MgGeO3
Bandgap: 5.68 eV

Bi4MoWO12
Bandgap: 2.59 eV

Ba3Zn6(TeO6)(Si2O7)2
Bandgap: 4.4 eV

NdVO4 (zircon)
Bandgap: 3.72 eV